Ge0.825Sn0.175 exhibits a band gap of about 0.38 eV. ScPd₂Sn has no band gap: it is a metal.